{"formula": "Ni (Fm-3m, polycrystal): W content at which the saturation magnetization and ferromagnetic Curie temperature of Ni, both falling linearly with added W, extrapolate to zero", "source": "measured", "value [at.% W]": 9.5}
{"formula": "TiCo (Pm-3m, polycrystal, 1273 K): Maximum solubility of W in B2 TiCo at 1273 K, approximate, in per cent of all atoms (saturated phase Co53.9Ti44.3W1.8, in equilibrium with bcc W and Co2Ti)", "source": "measured", "value [at.% W]": 1.8}